For BaPd(IO₃)₄, the band gap is about 1.97 eV.

$E_g$(Ba4Hf1.056Zr2.944S12) = 1.88 eV.